Pb0.88Ge0.12Se and ZnSe have energy gaps of 0.28 and 2.7 eV, respectively.